La2CoIrO6 is known to have a band gap of about 0.26 eV.

CoTa2O6 is a wide-gap material with a band gap of about 3.22 eV.